| Material | Forbidden gap (eV) |
|---|---|
| BiB2O4(OH) | 4.28 |
| H2 | 15.0 |